According to lab measurements, ZnGeP2 (I-42d, at 10500 nm, along c) has a refractive index of 3.1.

According to lab measurements, CdS (P63mc, at 1400 nm, in the basal plane, 295 K) has a refractive index of 2.3.

In the laboratory, LiCl (Fm-3m, at 589.3 nm) shows a refractive index of 1.7.

According to lab measurements, BaCO3 (Pnma, powder, at 589 nm, greatest principal value) has a refractive index of 1.7.

According to lab measurements, Ca3Fe2Ge3O12 (Ia-3d, powder, at 589 nm) has a refractive index of 1.9.

In the laboratory, CaF2 (Fm-3m, at 1970.1 nm, 293 K) shows a refractive index of 1.4.

In the laboratory, Bi2Ga4O9 (Pbam, at 580 nm, middle principal value) shows a refractive index of 2.1.

In the laboratory, Al0.219Ga0.781As (F-43m, at 1300 nm, zinc blende, 293 K) shows a refractive index of 3.3.